strontium bromoiodide
Band-gap energy: 5.7 eV

Cs2TeBr4I2
Band-gap energy: 1.73 eV

sodium iodide
Band-gap energy: 5.9 eV

cesium triiodogermanate (CsGeI3)
Band-gap energy: 1.6 eV